AlSnBO4 is known to have a forbidden gap of about 3.73 eV. ThAl3 is metallic, so its forbidden gap is 0 eV.